Table 3. Forbidden gap of some solids
Material	Eg (eV)
LaH2	0
La3LuSe6	1.26
LaRhSn	0
LaZrO2N	2.8
LaAl3Pd2	0
LaTaON2	2.0